Some typical values of the band gap are 1.79 eV for BiOI, 0 eV for AgBi, 0 eV for Au2Bi, 2.0 eV for BiO2, 3.35 eV for Cs2KBiCl6 and 0 eV for Bi2Pd.